| Material | $E_g$ (eV) |
|---|---|
| SrIrO3 | 0 |
| Sr3Sc2Ag2Se2O5 | 2.4 |
| SrGe2O3S2 | 3.73 |
| SrTiN2 | 1.63 |
| Sr2CdGe2OS6 | 3.13 |
| strontium yttrium oxide (SrY2O4) | 6.1 |